- BaTiO3 (R3m, powder, 173 K): Decrease of the rhombohedral distortion ratio (1 = undistorted) of R3m BaTi1-xSnxO3 at -100 C when Sn on the Ti site rises by 12 mol% (x = 0.03 to 0.15); it falls linearly from 1.0028 to 1.0016, and a positive value means less distortion: value (measured) 0.12 % decrease per 12 mol% Sn added